Ru2Sc is a metal ($E_g$ = 0 eV). Elemental ruthenium is a metallic conductor, and has no band gap. Ge13Lu3Ru4 is a metal ($E_g$ = 0 eV). Mo0.5Ru0.5 has a band gap of 0 eV. It is a metal. What is the band gap of YRu4P12? It has none, as it is a metal. LuRh5 has no band gap: it is a metal.